| Compound | Band gap (eV) |
|---|---|
| ScP | 1.1 |
| ScGa3 | 0 |
| Sc | 0 |
| Sc3CoC4 | 0 |
| ScSi | 0 |
| ScNiSb | 0.38 |